Rb6Ta4S25 is characterized by a band gap of 2.35 eV. Consider RbZn4As3, which has a band gap of approximately 0.58 eV. RbSn2Br5 ($E_g$ = 3.08 eV) is a wide-gap material. RbSb is known to have a band gap of about 0.88 eV. The band gap of trirubidium antimonide (Rb3Sb) (1.0 eV) is narrower than that of Rb2SnBr5.5I0.5 (2.29 eV).